Values from experiment

Y2AlSi2 (Immm) | measured | unit cell a = 4.05 Å, b = 5.748 Å, c = 8.663 Å